For Ca5In2Sb6, E_g = 0.64 eV. For CaTl3, the band gap is zero. CaNi3 is a metal (E_g = 0 eV). CaAl2S4 possesses a band gap of around 4.63 eV.